Sr2Co(BO3)2 is known to have a band gap of about 3.5 eV.

Ti(SnO2)2 possesses a band gap of 1.5 eV.